CsZnLaTe3
Band gap: 2.12 eV

zinc rhodate
Band gap: 2.2 eV

Zn2NCl
Band gap: 3.21 eV

zinc hydroxide fluoride
Band gap: 3.6 eV

Zn0.05Cd0.95S
Band gap: 2.48 eV

V2Zn3O8
Band gap: 2.96 eV

Cu5Zn8
Band gap: 0 eV

ZnCu1.6Ag0.4SnSe4
Band gap: 0.95 eV

ZnSnP14
Band gap: 1.6 eV

lithium zinc arsenide
Band gap: 1.51 eV